Sc2Se3
Bandgap: 2.13 eV

ScNbO4
Bandgap: 4.8 eV

Lu0.5Sc0.5FeO3
Bandgap: 1.75 eV

RhSc
Bandgap: 0 eV